With a band gap of approximately 2.2 eV, ZnGa2Se4 is a semiconductor. Consider NaLiZnS2, which has a band gap of around 3.41 eV. It takes 3.3 eV to lift an electron across the band gap of ZnGeN2. The band gap in ZnP2 (P41212) amounts to 2.21 eV. LaZn has a band gap of 0 eV. It is a metal. Cd0.9766Zn0.0234Te is characterized by a band gap of 1.51 eV.